Laboratory data

Task: give the experimental result for LaNi5 (P6/mmm).
Answer: unit cell c = 3.983 Å

Task: give the experimental result for C7H8N6O2S (P-1, 296 K).
Answer: unit cell 10.57 Å³ per atom